Take the band gap of CeFe4P12 to be 0.13 eV. CaFe4Sb12 is a metallic conductor, and has no band gap. GdFe2BiO6 is a semiconductor. Its band gap is approximately 1.8 eV. It takes about 0.1 eV to lift an electron across the band gap of iron monosulfide (FeS).